It takes around 1.3 eV to lift an electron across the forbidden gap of Ga2Se1.2Te1.8.

Cu1.96Zn0.99Ge0.28Si0.74Se4 is a semiconductor with a forbidden gap of 1.86 eV.

The forbidden gap in ZrSe3 amounts to about 1.1 eV.

With a forbidden gap of around 1.42 eV, CuGaSnSe4 is a semiconductor.

It takes around 1.0 eV to lift an electron across the forbidden gap of KAg3Se2.

With a forbidden gap of 1.36 eV, GeS0.46Se0.54 is a semiconductor.